CsAu(IO3)4 is known to have a gap of 2.6 eV.

Another example is Cs2HgGe3S8, with a gap of approximately 3.27 eV.